Experiments find that CoSiC4O4F3 (Cmce) has a unit cell of a = 8.22 Å, b = 11.42 Å, c = 18.59 Å, 16.8 Å³ per atom.

Experiment gives Gd4O4Se3 (C2/m, powder, 295 K) a unit cell of b = 3.88 Å.